Q: What unit cell has been measured for CuSnPd2 (Pmmm)?
A: b = 7.88 Å.

Task: give the experimental result for MoSO6 (C2/c).
Answer: unit cell 14.02 Å³ per atom

Task: give the experimental result for BeP2O6 (P21/c).
Answer: unit cell 11.51 Å³ per atom

Q: What unit cell has been measured for TbMnO3 (Pnma, 295 K)?
A: c = 5.293 Å.

Task: give the experimental result for LuNbO4 (C2/c).
Answer: unit cell a = 6.981 Å, b = 10.827 Å, c = 5.041 Å

Task: give the experimental result for Lu2AlSi2 (Immm).
Answer: unit cell a = 4.001 Å, b = 5.662 Å, c = 8.416 Å

Task: give the experimental result for CaNiGeH (P4/nmm, powder).
Answer: unit cell a = 3.999 Å, c = 7.76 Å

Q: What unit cell has been measured for ZrNCl (R-3m)?
A: a = 3.604 Å, c = 27.672 Å, 17.29 Å³ per atom.

Task: give the experimental result for YCrO3 (Pnma, ceramic, orthorhombic distorted perovskite, Pbnm setting, 300 K).
Answer: unit cell a = 5.244 Å, b = 5.524 Å, c = 7.536 Å

Q: What unit cell has been measured for Cs3In3P4O16 (C2/c, 293 K)?
A: 15.79 Å³ per atom.

Task: give the experimental result for Zr6BCl14 (Cmce).
Answer: unit cell a = 14.243 Å, b = 12.64 Å, c = 11.546 Å, 24.75 Å³ per atom

Q: What unit cell has been measured for C14H16N2O6Zn (P-1, 298 K)?
A: 9.54 Å³ per atom.

Q: What unit cell has been measured for Bi2V0.95Sn0.05O5.475 (C2, monoclinic alpha phase, 298 K)?
A: b = 15.349 Å, c = 16.613 Å.

Q: What unit cell has been measured for K9Li3Nd3B7O21 (P2/c, 296 K)?
A: 14.08 Å³ per atom.

Q: What unit cell has been measured for Bi2WO6 (Pca21, powder)?
A: a = 5.434 Å, b = 16.426 Å, c = 5.456 Å.

Q: What unit cell has been measured for BaHo2Te4 (Pnma)?
A: a = 13.621 Å, b = 4.432 Å, c = 16.096 Å, 34.70 Å³ per atom.

Task: give the experimental result for AgHPbC2SN2O (Pnma, 293 K).
Answer: unit cell a = 21.827 Å, b = 3.986 Å, c = 7.163 Å, 17.31 Å³ per atom

Q: What unit cell has been measured for H2CS3 (P21/c)?
A: 17.76 Å³ per atom.

Q: What unit cell has been measured for Sr2GdSbO6 (P21/c, powder, 300 K)?
A: b = 5.893 Å.

Q: What unit cell has been measured for CdH12C5NCl3 (Cc, 233 K)?
A: 11.19 Å³ per atom.

Q: What unit cell has been measured for CuBiS2 (Pnma)?
A: a = 6.134 Å, b = 3.911 Å, c = 14.548 Å, 21.81 Å³ per atom.

Q: What unit cell has been measured for Be3Al2Si6O18 (P6/mcc, beryl, hexagonal, 300 K)?
A: c = 9.188 Å.

Q: What unit cell has been measured for C22H2F10O2S3 (P-1, 150 K)?
A: a = 6.188 Å, b = 9.334 Å, c = 18.096 Å.

Q: What unit cell has been measured for SrMnGe2O6 (C2/c, monoclinic clinopyroxene, 2 K)?
A: a = 10.356 Å, b = 9.39 Å, c = 5.513 Å.